The conduction band of Bi0.3Sb1.7Te3 lies approximately 0.2 eV above its valence band. Another example is Ag₂SnTe₃, with an energy gap of approximately 0.08 eV.